Experimental results

AgI (P63mc) by measurement -> unit cell a = 4.58 Å, c = 7.51 Å, 34.11 Å³ per atom
TmH2 (Fm-3m) by measurement -> unit cell a = 5.09 Å
Cu3SbS4 (I-42m, powder) by measurement -> unit cell a = 5.38 Å
Mg2GeRh5B2 (P4/mbm) by measurement -> unit cell a = 9.317 Å, c = 2.906 Å